| Crystal | Eg (eV) |
|---|---|
| Cs2AgTlBr6 | 0.95 |
| RbGeBr3 | 2.74 |
| NaBrO3 | 4.85 |
| AgBr0.75I0.25 | 2.45 |